Laboratory data

Experiment gives In0.83Ga0.17As (F-43m, photoluminescence peak, 300 K) a band gap of 0.5 eV.

Experiment gives Cs2AgBi0.8Sb0.2Br6 (Fm-3m, film, photothermal deflection spectroscopy) a band gap of 2.2 eV.